Gd3Ga5O12 is known to have a band gap of around 5.7 eV.

Gd2O3 ($E_g$ = 5.3 eV) is an insulator.

GdV2BiO8 possesses a band gap of about 2.6 eV.

GdFe2BiO6 has a 1.8 eV band gap.

The band gap in Gd2Cl3 amounts to 0.85 eV.

KGd(WO4)2 has a wider band gap (4.3 eV) than Gd2CCl2 (0.39 eV).

Gd2MoO6 ($E_g$ = 3.28 eV) is a wide-gap material.

With a band gap of 3.8 eV, Gd2TiZnO6 is a wide-gap material.

For Gd, the band gap is zero.